The gap of hafnium(III) nitride (HfN) is 0 eV, as it is metallic.

Magnesium nickel hydride (Mg2NiH4) has a gap of around 1.68 eV.

C26H16 possesses a gap of 1.4 eV.

VH0.5 is a metal, with no gap.

C20H6F12N2S2 has a 2.91 eV gap.

Benzene is an insulator whose gap is about 8.0 eV.